Take the band gap of YSeBO₂ to be approximately 3.45 eV.

It takes about 2.41 eV to lift an electron across the band gap of CsZnYSe₃.

Y₃Ga₅O₁₂ is an insulator whose band gap is approximately 6.6 eV.

RhY₃ is metallic, so its band gap is 0 eV.

Going from YMn₂O₅ to Y₂GdSbO₇, the band gap rises from 1.21 eV to 2.44 eV.